With a forbidden gap of approximately 0.21 eV, GeBi4Te7 is a narrow-gap material. Consider Ca4Bi6O13, which has a forbidden gap of around 2.82 eV. It takes approximately 0.28 eV to lift an electron across the forbidden gap of Mg3Sb1.5Bi0.5. Bi2O2NCN and BiOBr have forbidden gaps of 1.8 and 2.75 eV, respectively. Hg4BiS2Cl5 is a semiconductor. Its forbidden gap is approximately 2.52 eV. Cs3Sb0.26Bi1.74Cl9's forbidden gap is approximately 2.95 eV. Cs3Sb1.7Bi0.3Cl9 is a semiconductor whose forbidden gap is 2.85 eV. Bi4Ge3O12 has a wider forbidden gap (4.1 eV) than C8H22N2OBi2I8 (1.91 eV).